CeCoSi (P4/nmm, powder): temperature slope of lattice constant a, da/dT, from about 100 to 300 K at ambient pressure by measurement -> value 7.7 1e-5 A/K